composition	elastic constant C44 (experimental) [GPa]
Gd (P63/mmc)	20.77
ZrO2 (P21/c)	100
Mg0.98Mn0.02O2H2 (P-3m1, brucite, trigonal, 300 K)	22.8
SiO2 (P3121, alpha-quartz (trigonal, point group 32), 303.15 K)	58.14
Pu0.98Ga0.02 (Fm-3m)	30.53
PbSe (Fm-3m, 300 K)	15.9
EuTiO3 (Pm-3m, cubic perovskite, 288 K)	116.3
Co (Fm-3m, 298 K)	92
InSb (F-43m)	31.3
Mg2SiO4 (Imma)	111.2
MnSi (P213, cubic B20, 34 K)	126.4
C0.9975B0.0025 (Fd-3m, doped, diamond)	556.1
Ge3Pb5O11 (P3, 298 K)	22.3
MgSiO3 (R-3)	104
In4Se3 (Pnnm)	16.6
NaCl (Fm-3m, 4.2 K)	13.31
MnAlCu2 (Fm-3m, 300 K)	94.1
SiO2 (P3121)	58.2
Li (Im-3m, 298 K)	8.8
NbP (I41md, tetragonal non-centrosymmetric, 77 K)	109
Ag0.96Au0.04 (Fm-3m)	47.3
CH4N2S (Pnma, 293 K)	2
Ru (P63/mmc, 295 K)	182.2
Co (P63/mmc, 300 K)	75.5
Gd3Ga5O12 (Ia-3d)	90.2
Dy2Ti2O7 (Fd-3m)	97.38
Se (P3221, at room temperature, on a single crystal)	18.3
SnO2 (P42/mnm, 300 K)	103.1
MgSiO3 (Pnma)	182
YMnO3 (P63cm, hexagonal, 4 K)	98.6
CaF2 (Fm-3m, 300 K)	32.51
NiF2 (P42/mnm, 300 K)	46.5